{"formula": "EuO (Fm-3m, 78 K)", "source": "experimental", "bulk modulus [GPa]": 92}
{"formula": "MgAl2O4 (Fd-3m, cubic spinel)", "source": "experimental", "bulk modulus [GPa]": 200}
{"formula": "Ti0.615V0.385 (Im-3m, 298 K)", "source": "experimental", "bulk modulus [GPa]": 116.7}
{"formula": "Tb2O3 (Ia-3, powder, C-type cubic bixbyite, 300 K)", "source": "experimental", "bulk modulus [GPa]": 148}